The bandgap of Cu2GeS2.4Se0.6 is 1.57 eV. Eg(Cu3TbS3) = 1.62 eV. For YbCu2Si2, the bandgap is zero. CuZr2 has no bandgap: it is a metal. CuLaPbS3 (Eg = 1.5 eV) is a semiconductor. With a bandgap of 1.86 eV, LiCu3TiSe4 is a semiconductor. Cu9Al4 has no bandgap: it is a metal. Take the bandgap of TaCuS3 to be 1.24 eV. The valence and conduction bands of Cu3YTe3 are separated by approximately 0.72 eV. CuY3GeS7 has a 2.12 eV bandgap.